Ba2As1.25Bi0.75Se5 is known to have a band gap of 1.37 eV. Ba₃NaN has no band gap: it is a metal. Ba₂SnSe₃F₂ (E_g = 2.49 eV) is a semiconductor. The band gap of Ba₂GdInSe₅ is 2.24 eV. It takes 1.8 eV to lift an electron across the band gap of barium tantalum oxynitride. The conduction band of barium titanium oxide lies 3.22 eV above its valence band.